According to lab measurements, Fe2SiO4 (Pnma) has an elastic constant C13 of 94.4 GPa.
According to lab measurements, KNO3 (Pnma) has an elastic constant C13 of 11.14 GPa.
According to lab measurements, Bi (R-3m) has an elastic constant C13 of 24.7 GPa.
According to lab measurements, Mn3Ge (P63/mmc, hexagonal) has an elastic constant C13 of 14 GPa.